- LiH (Fm-3m): electronic permittivity (experimental) 3.6
- SnO2 (P42/mnm, along c, on a single crystal): electronic permittivity (experimental) 4.2
- CaCO3 (R-3c, in the basal plane): electronic permittivity (experimental) 2.6
- Al2O3 (R-3c, in the basal plane, at room temperature, by spectroscopic ellipsometry, on a single crystal): electronic permittivity (experimental) 3.1
- Ge (Fd-3m): electronic permittivity (experimental) 16
- AsI3 (R-3, along c): electronic permittivity (experimental) 3.9
- BeTe (F-43m): electronic permittivity (experimental) 6.9
- Ga5CuSe8 (P-42m, polycrystal, 295 K): electronic permittivity (experimental) 7
- SbI3 (R-3, in the basal plane): electronic permittivity (experimental) 5.3
- SnO2 (P42/mnm, in the basal plane): electronic permittivity (experimental) 3.8
- SrCl2 (Fm-3m): electronic permittivity (experimental) 2.9
- Sm2CuO4 (I4/mmm, in the basal plane, 300 K): electronic permittivity (experimental) 6.5